Consider BaO, which has a band gap of about 4.0 eV.

The band gap in K2BaSnS4 amounts to 3.09 eV.

BaZnSnSe4 is a semiconductor whose band gap is approximately 1.88 eV.

BaFe2(PO4)2 (E_g = 1.5 eV) is a semiconductor.